Laboratory data

HfB2 (P6/mmm, polycrystal) was studied experimentally, and its Young's modulus equals 497 GPa.
Y2O3 (Ia-3, polycrystal) was studied experimentally, and its Young's modulus equals 176 GPa.